Table 3. Band gap of some solids
Material	Eg (eV)
In₂Se₃ (R3m)	1.35
Bi1.5Sb0.5Te1.7Se1.3	0.24